Reported measurements

formula	value (measured) [muB/Co]
LaCoO3 (R-3c, film, 30 nm): Saturation magnetization (approximate) of a cobalt-deficient, tensile-strained ferromagnetic LaCoO3 film with La/Co = 1.09, down from about 1.1 muB/Co in a film with La/Co = 0.92. The authors ascribe the cobalt deficiency to La-on-Co antisites rather than to empty Co sites	0.4